MoTe2 (P63/mmc): Hydrostatic pressure coefficient dE/dP of the direct B optical transition (the one above A) of bulk 2H-MoTe2 (negative: the energy falls under compression) by measurement -> value -3.42 meV/kbar
CdTe (F-43m, 14 K): Linear hydrostatic pressure coefficient of the direct band gap, dE/dP at zero pressure, from the bound-exciton photoluminescence line: the term alpha in E(P) = E(0) + alpha*P + beta*P^2 fitted over 0-30 kbar at 14 K (positive: the gap widens under pressure) by measurement -> value 7.85 meV/kbar
AlSb (F-43m): Hydrostatic pressure derivative, at 60 kbar, of the binding energy of the Se donor in AlSb at liquid-helium temperature; negative means the donor gets shallower under compression by measurement -> value -0.2 meV/kbar
ZnSe (F-43m, film, 6 K): Linear hydrostatic pressure coefficient dE/dP of the acceptor-bound exciton emission, which follows the direct band gap of ZnSe, at 6 K and pressures up to about 10 kbar (positive: the gap widens under compression) by measurement -> value 6.7 meV/kbar
Al (Fm-3m, 300 K): Initial pressure slope of the 1.5 eV interband absorption peak of metallic fcc Al, the splitting between parallel bands and not a fundamental gap, at 300 K (positive: moves to higher energy under pressure; ±0.3) by measurement -> value 4.35 meV/kbar
C (Fd-3m): Pressure coefficient of the fundamental (indirect) band gap, dEg/dP; positive means the gap widens under compression by measurement -> value 0.5 meV/kbar
SnS (Pnma, 295 K): Hydrostatic pressure coefficient dEg/dP of the indirect band gap seen with light polarised along the source's in-layer a axis (1.076 eV at zero pressure), 295 K, up to 40 kbar; negative means the gap narrows under compression by measurement -> value -5.6 meV/kbar
HfS2 (P-3m1, 295 K): Linear hydrostatic pressure coefficient of the optical absorption edge, which the authors attribute to the direct transition at Gamma and not to the fundamental indirect gap; negative means the edge falls with pressure by measurement -> value -5.13 meV/kbar
MoTe2 (P63/mmc): Hydrostatic pressure coefficient dE/dP of the direct A optical transition of bulk 2H-MoTe2 (positive: the energy rises under compression) by measurement -> value 2.4 meV/kbar
MoSe2 (P63/mmc, 2H, 300 K): A transition, direct at K by measurement -> value 2.3 meV/kbar
AlSb (F-43m): Hydrostatic pressure coefficient dEg/dP of the fundamental (indirect) band gap of AlSb; negative means the gap narrows under compression by measurement -> value -4.2 meV/kbar